LaBiSSeO is known to have a forbidden gap of approximately 0.5 eV.

The forbidden gap in Li3TaO4 amounts to 4.65 eV.